CeRuSi is a metallic conductor, and has no bandgap.

Take the bandgap of FeSi2 to be 0.85 eV.

For BaMo6Se8, the bandgap is zero.

YSeBO2 has a wider bandgap (3.45 eV) than Ba2GaSe4 (1.63 eV).

How wide is the bandgap in La2Mn2Se2O3? It's approximately 1.38 eV.

For SbSeBr, the bandgap is 1.84 eV.

What is the bandgap of ZnCu1.6Ag0.4SnSe4? It is 0.95 eV.

Consider Na2ZnSe2, which has a bandgap of 2.9 eV.

SrHgGeSe4 is a semiconductor whose bandgap is about 2.42 eV.